K2Ag2SnSe4 has a bandgap of 1.8 eV. Tl4Sn5S12 is characterized by a bandgap of 1.51 eV. The bandgap of BaGa2SnSe6 (1.95 eV) is narrower than that of Sr0.98Ba0.02SnO3 (3.97 eV). LaSn3 is metallic, so its bandgap is 0 eV. Cs2HgSn3S8 is a semiconductor whose bandgap is 2.72 eV.